Experimental results

Experiment gives C6H4NS (Pc, 100 K) a unit cell of 11.26 Å³ per atom.
Experiment gives Ta1.1Fe0.9P (Pnma) a unit cell of a = 6.118 Å, b = 3.576 Å, c = 6.976 Å.
Experiments find that CaCO3 (Pnma) has a unit cell of a = 5.742 Å, b = 4.961 Å, c = 7.97 Å, 11.35 Å³ per atom.
Experiments find that BiCuTeO (P4/nmm) has a unit cell of a = 4.041 Å, c = 9.524 Å.
Experiment gives C4H2O (C2/c, 200 K) a unit cell of 10.12 Å³ per atom.
Experiments find that Fe1.016Co0.976Al0.008 (Im-3m, 295 K) has a unit cell of a = 2.853 Å.
Experiments find that K3HS2O8 (C2/c, 5 K) has a unit cell of 13.83 Å³ per atom.
Experiment gives CrH17N4Cl2O3 (P21/c) a unit cell of 9.15 Å³ per atom.
Experiment gives Zn0.95Ga0.05O (P63mc, doped, wurtzite) a unit cell of a = 3.249 Å, c = 5.206 Å.
Experiment gives EuZn2Ge2 (I4/mmm) a unit cell of a = 4.348 Å, c = 10.589 Å.
Experiments find that Co3Si4Ru (P213) has a unit cell of a = 4.527 Å.
Experiment gives Ba2CuClO2 (R-3m) a unit cell of a = 4.264 Å, c = 28.57 Å, 24.99 Å³ per atom.